Take the bandgap of Sr3.00N0.92O0.060Sb1.00 to be about 1.15 eV. What is the bandgap of CaSb2? It has none, as it is a metal. The bandgap of CeSb is 0 eV, as it is metallic. How wide is the bandgap in Sr(ZnSb)2? It's 0.27 eV.